Measured properties

Experiment gives RbUS2O8 (P63/mmc, 296 K) a unit cell of a = 5.377 Å, c = 13.987 Å, 14.59 Å³ per atom.

Experiments find that Rb4PbBr6 (R-3c) has a unit cell of a = 13.329 Å, c = 16.478 Å, 38.41 Å³ per atom.

Experiments find that NdSb2Pd (P4/nmm) has a unit cell of a = 4.44 Å, c = 9.703 Å.

Experiment gives C2H6PONSCl2 (P-1, 143 K) a unit cell of 13.27 Å³ per atom.

Experiment gives CaAl2SiO6 (C2/c) a unit cell of a = 9.609 Å.

Experiment gives Ag0.8Sb0.8Cd0.4S2 (C2/c, 295 K) a unit cell of a = 12.842 Å, c = 13.263 Å.

Experiments find that Ba0.85Sr0.1Ca0.05TiO3 (P4mm, tetragonal perovskite, 300 K) has a unit cell of a = 3.979 Å, c = 4.015 Å.

Experiments find that NaSi (C2/c, 293 K) has a unit cell of a = 12.154 Å, b = 6.545 Å, c = 11.132 Å.

Experiments find that KB5H5 (P21/c) has a unit cell of 11.12 Å³ per atom.

Experiments find that H8C5S2N2O5F6 (P212121, 100 K) has a unit cell of a = 9.025 Å, b = 11.46 Å, c = 12.362 Å, 11.42 Å³ per atom.

Experiments find that EuPdIn4 (Cmcm) has a unit cell of c = 7.38 Å.

Experiments find that SiO2 (Fd-3m) has a unit cell of a = 7.12 Å, 15.04 Å³ per atom.